The band gap is 3.21 eV for Ti0.995V0.005O2, 3.9 eV for Ca2.5Sr0.5Ti2O7, 2.15 eV for Cu₃TiO₄, 3.22 eV for barium titanium oxide (BaTiO₃), 0 eV for PtTi₃ and 0.22 eV for MgTi(NiSb)₂.